NpN is a metal, with no band gap. Take the band gap of Li₃SrMnN₃ to be 1.11 eV. Al₂₃O₂₇N₅ exhibits a band gap of about 6.2 eV. CaTaO₂N has a band gap of 2.4 eV.